It takes 1.87 eV to lift an electron across the band gap of CuGaS0.5Se1.5.

For Mg2SnS4, E_g = 2.05 eV.

BaFe2S3 (E_g = 0.16 eV) is a narrow-gap material.

It takes approximately 2.4 eV to lift an electron across the band gap of CuGa3S5.

The band gap in Cu0.645Ga0.615Ge0.38S2 amounts to about 2.28 eV.

With a band gap of 3.7 eV, B2S3 is a wide-gap material.

Another example is Rb2Sn4S9, with a band gap of 2.56 eV.

CoC2(SN)2 exhibits a band gap of approximately 3.2 eV.

What is the band gap of Cu0.675Ga0.62Ge0.365S2? It is 2.24 eV.

PbSnS3 has a band gap of around 1.05 eV.